Niobium(III) nitride (NbN) is a metal (Eg = 0 eV).

The bandgap of NbPS is 0 eV, as it is metallic.

The accepted value for the bandgap of strontium metaniobate (SrNb2O6) is 4.18 eV.

Nb2PdS5 is a metal, with no bandgap.

What is the bandgap of Nb6Sn5? It has none, as it is a metal.

Hg2Na is a metallic conductor, and has no bandgap.